The valence and conduction bands of Sr2FeGe2S6O are separated by about 2.24 eV.

With a band gap of about 1.9 eV, Y2Ti2O5S2 is a semiconductor.

The valence and conduction bands of KH2PO4 are separated by 7.0 eV.

CsTi0.5W1.5O6 is known to have a band gap of approximately 3.5 eV.

Pr2Ru2O7 exhibits a band gap of 0.25 eV.

Take the band gap of LaMnPO to be about 1.0 eV.

What is the band gap of In(PO3)3? It is 5.6 eV.

U3F12(H2O)'s band gap is around 3.8 eV.

The band gap of KV3O8 is 1.91 eV.

Take the band gap of GdNbO4 to be 4.93 eV.